With a forbidden gap of approximately 2.17 eV, NaSnAsS₄ is a semiconductor. Na is metallic, so its forbidden gap is 0 eV.